Bandgap
- Zn0.05Cd0.95S: 2.48 eV
- Ni0.5Zn0.5Fe2O4: 2.02 eV
- LaZn11: 0 eV
- UIr2Zn20: 0 eV
- CeZn3P3: 0.37 eV
- Cu2ZnSnSe4: 1.0 eV